| compound | unit cell, measured |
|---|---|
| CuI (F-43m) | a = 6.044 Å |
| EuAgP (P63/mmc) | a = 4.395 Å, c = 8.057 Å |
| CuB2P2H6O12 (Pbca, 193 K) | a = 7.827 Å, b = 13.487 Å, c = 8.331 Å, 9.56 Å³ per atom |
| Sm(BO2)3 (C2/c) | c = 6.314 Å |
| ZrMn6Ge5.2Ga0.8 (P6/mmm) | a = 5.149 Å, c = 8.153 Å |
| C3H7N9Te (C2/c, 200 K) | 11.96 Å³ per atom |
| C4H4Ga2Cl6N2 (P21/c, 123 K) | a = 6.627 Å, b = 15.454 Å, c = 7.14 Å |
| YbCu4Pd (F-43m, polycrystal) | a = 7.04 Å |